formula & method & value [GPa] \\
\hline
LiH2N (I-4): Pressure (approximate) at which tetragonal I-4 alpha-LiNH2 begins to transform to the high-pressure beta phase on compression; the change is complete at about 14 GPa. The beta phase's space group was not determined & experiment & 12 \\